| Compound | Bandgap (eV) |
|---|---|
| Ti5Ge3 | 0 |
| Cu2SrGeS4 | 2.8 |
| Tl2GeS3 | 2.3 |
| Cu0.665Ga0.635Ge0.36S2 | 2.28 |
| Zr5Ge3 | 0 |
| RbGeCl3 | 3.9 |